Pb₃Yb is metallic, so its band gap is 0 eV. Pb0.9Cd0.1I2 is a semiconductor. Its band gap is 2.4 eV.